Values from experiment

EuFe4P12 (Im-3) | measured | unit cell a = 7.806 Å
SrPdIn2 (Cmcm, powder) | measured | unit cell a = 4.535 Å, b = 10.798 Å, c = 7.904 Å
SiBr4 (P21/c, powder, 147 K) | measured | unit cell a = 10.132 Å, b = 6.7 Å, c = 10.239 Å
GaSbH9C3Cl3 (Pnma, 173 K) | measured | unit cell a = 15.215 Å, b = 10.038 Å, c = 6.441 Å, 14.47 Å³ per atom
Nd2NiO4 (Cmce) | measured | unit cell a = 5.471 Å, b = 12.211 Å, c = 5.465 Å, 13.04 Å³ per atom
Ta0.5Zr0.5Co2 (Fd-3m) | measured | unit cell a = 6.87 Å
Cs2PO3F (Pnma, 100 K) | measured | unit cell a = 8.282 Å, b = 6.358 Å, c = 10.983 Å, 20.65 Å³ per atom
KGaI4 (P21/c) | measured | unit cell 43.47 Å³ per atom
NdIr4B4 (P42/n) | measured | unit cell a = 7.616 Å, c = 3.974 Å
NaCa2Si3HO9 (P-1) | measured | unit cell 12.00 Å³ per atom
Gd2S2O (P21/c, 293 K) | measured | unit cell a = 8.336 Å, b = 6.987 Å, c = 6.923 Å
PH6NO2 (Cmme) | measured | unit cell a = 7.482 Å, b = 11.536 Å, c = 3.942 Å, 8.51 Å³ per atom